The accepted value for the band gap of SnS0.34Se1.66 is 1.41 eV. Cs2SnI2Cl2 exhibits a band gap of 2.62 eV.